Pb0.8Sn0.2Te
Band gap: 0.2 eV

Ti(SnO2)2
Band gap: 1.5 eV

La3SnGa5O14
Band gap: 4.6 eV

KSnSb
Band gap: 0.54 eV

SnBi2S4
Band gap: 0.54 eV

ErPd2Sn
Band gap: 0 eV

Ca2SnO4
Band gap: 5.05 eV

Sn2S3
Band gap: 1.1 eV

TiSnO3
Band gap: 1.82 eV

CaSnN2
Band gap: 2.3 eV